The band gap is 7.56 eV in LiBO₂, against 6.26 eV in RbZn₂BO₃Cl₂.

B₁₂As₂ possesses a band gap of 3.47 eV.

YB₂C₂ is metallic, so its band gap is 0 eV.